Some typical values of the band gap are 1.45 eV for ThTeO and 2.17 eV for K2Cu2ThS4.